| Material | $E_g$ (eV) |
|---|---|
| SnS1.6Se0.4 | 1.9 |
| tin(II) sulfide (SnS) | 1.08 |
| RhSn₂ | 0 |
| tritin tetraoxide | 2.9 |